For SnO, the band gap is 0.7 eV.

Bi7O5F11 exhibits a band gap of 4.05 eV.

Going from NaV2O5 to SrTa2O6 (orthorhombic), the band gap rises from 0.9 eV to 4.4 eV.

The valence and conduction bands of TbCrO3 are separated by 3.27 eV.

ZnSnO3 is known to have a band gap of 3.5 eV.

It takes 1.38 eV to lift an electron across the band gap of CuCo2O4.

Consider Li0.031Ni0.969O, which has a band gap of about 3.84 eV.

The valence and conduction bands of CdSiO3 are separated by 5.1 eV.

MnO is characterized by a band gap of approximately 3.6 eV.